Th3P4 is characterized by a band gap of 0.43 eV. With a band gap of around 2.2 eV, GaP0.8As0.2 is a semiconductor. It takes approximately 1.4 eV to lift an electron across the band gap of AgBi(PSe3)2. Another example is CaCd2P2, with a band gap of about 1.58 eV.